Values from experiment

In the laboratory, Mg3Pt (P63cm, powder, 298 K) shows a formation enthalpy of -215.6 kJ/mol.
According to lab measurements, TlAgTe (Pnma, at 298 K, by electromotive force measurements) has a formation enthalpy of -64 kJ/mol.
According to lab measurements, HgCl (I4/mmm, at 298.15 K) has a formation enthalpy of -133 kJ/mol.
In the laboratory, Br3CdRb (Pnma, by solution calorimetry) shows a formation enthalpy of -727 kJ/mol.
In the laboratory, Ti2FeNi (Pm-3m, 300 K) shows a formation enthalpy of -136.8 kJ/mol.
In the laboratory, CaAlSiO4F (C2/c, 298.15 K) shows a formation enthalpy of -2733 kJ/mol.
In the laboratory, AlClO (Pmmn, powder, 298 K) shows a formation enthalpy of -794.8 kJ/mol.
In the laboratory, Cr3Ga (Pm-3n, powder, 298 K) shows a formation enthalpy of -47.2 kJ/mol.
In the laboratory, Ho2O3 (Ia-3, powder, 298.15 K) shows a formation enthalpy of -1883 kJ/mol.
In the laboratory, ScPd (Pm-3m, powder) shows a formation enthalpy of -178.6 kJ/mol.
In the laboratory, LiBF4 (P3121, 298 K) shows a formation enthalpy of -1839 kJ/mol.
According to lab measurements, CaWO4 (I41/a, 298 K) has a formation enthalpy of -1645 kJ/mol.
In the laboratory, AgIO3 (Pca21, at 298 K, from a thermochemical table) shows a formation enthalpy of -171 kJ/mol.
In the laboratory, GaN (P63mc) shows a formation enthalpy of -100 kJ/mol.
In the laboratory, SmGa2 (P6/mmm) shows a formation enthalpy of -221.1 kJ/mol.
According to lab measurements, Zn3N2 (Ia-3, powder) has a formation enthalpy of -43.5 kJ/mol.
In the laboratory, AlF3 (R-3c, 298.15 K) shows a formation enthalpy of -1511 kJ/mol.
In the laboratory, Sr2NiMoO6 (I4/m, powder, 298.15 K) shows a formation enthalpy of -2418 kJ/mol.
In the laboratory, LuClO (R-3m, powder, 298 K) shows a formation enthalpy of -981 kJ/mol.
According to lab measurements, V5Si3 (I4/mcm, powder) has a formation enthalpy of -472 kJ/mol.
According to lab measurements, USi3 (Pm-3m) has a formation enthalpy of -128.9 kJ/mol.
In the laboratory, CaCN2 (R-3m, at 298 K) shows a formation enthalpy of -351 kJ/mol.
According to lab measurements, CaF2 (Fm-3m) has a formation enthalpy of -1228 kJ/mol.
According to lab measurements, Ag2MoO4 (Fd-3m) has a formation enthalpy of -840.9 kJ/mol.